How wide is the bandgap in Cs4Cd(BiCl6)2? It's approximately 3.2 eV.

CsHgBr3 has a bandgap of approximately 3.0 eV.

Another example is CsTaWO6, with a bandgap of about 3.5 eV.

Another example is Cs2SnI0.43Cl5.57, with a bandgap of 3.32 eV.